SrBi₂O₆
Band-gap energy: 1.93 eV

SrGe₂O₃S₂
Band-gap energy: 3.73 eV

strontium gallium sulfide
Band-gap energy: 4.4 eV

Sr₂InO₃CuS
Band-gap energy: 2.29 eV

Sr₂GeSe₄
Band-gap energy: 2.0 eV

Sr₂CdTeO₆
Band-gap energy: 3.8 eV